What is the band gap of CeSb2? It has none, as it is a metal.

For Ce2TeO2, the band gap is approximately 2.1 eV.

CeBRh3 is metallic, so its band gap is 0 eV.

CeNiSi2 is a metal ($E_g$ = 0 eV).

CePdAl3 is a metal ($E_g$ = 0 eV).

The band gap of CeFe2Ge2 is 0 eV, as it is metallic.

CeIn3 is a metallic conductor, and has no band gap.

CeIr5 is a metal, with no band gap.

Ce2S3 is characterized by a band gap of approximately 2.0 eV.

CeCd3P3 exhibits a band gap of about 0.75 eV.